Nb3Be2 is a metal (Eg = 0 eV).

Be has a band gap of 0 eV. It is a metal.

Be22W is a metal (Eg = 0 eV).

What is the band gap of Be5Os? It has none, as it is a metal.

How wide is the band gap in Cd0.95Be0.05Te? It's around 1.64 eV.

Nb2Be17 has no band gap: it is a metal.